Another example is LaN5Si3, with a bandgap of 4.5 eV. What is the bandgap of NbN0.8? It has none, as it is a metal. The bandgap is 4.68 eV in Sr2Si5N8, against 4.4 eV in Hg(CNO)2. For SrSi6N8, the bandgap is 3.6 eV. The valence and conduction bands of NaAl(MoO4)2 are separated by around 4.5 eV.